Bandgap
- Bi2Te1.6S1.4: 0.2 eV
- RuBi3: 0 eV
- Cs2BiAgBr6: 2.19 eV
- Bi2Pb: 0 eV
- PbBi4Te7: 0.2 eV
- Ba2BiInS5: 1.55 eV